silver(II) fluoride (AgF2)
Forbidden gap: 2.2 eV

Ag8SiSe6
Forbidden gap: 0.97 eV

Ag2PbGeS4
Forbidden gap: 1.68 eV

silver bismuthate
Forbidden gap: 0.87 eV

silver gallium germanium sulfide
Forbidden gap: 2.8 eV

LiAg3(RuO3)2
Forbidden gap: 0.1 eV